Some typical values of the bandgap are 2.46 eV for Fe1.4Ga0.6O3, 2.8 eV for Y₃Fe₅O₁₂, 0 eV for EuFe₂As₂ and 1.54 eV for Fe₂SiS₄.